For germanium monoarsenide, the bandgap is about 0.8 eV. For BaGeOS2, Eg = 4.43 eV.